Ce₂IrIn₈
Bandgap: 0 eV

ZrIrSb
Bandgap: 1.9 eV

IrOsY
Bandgap: 0 eV

Ba₈Al₂IrO₁₄
Bandgap: 0.7 eV

ThIr
Bandgap: 0 eV

Mg₁₀Ir₁₉B₁₆
Bandgap: 0 eV

KThCuS₃
Bandgap: 2.95 eV

K₇NbAs₄
Bandgap: 1.8 eV

K
Bandgap: 0 eV

Na₂KSb
Bandgap: 1.0 eV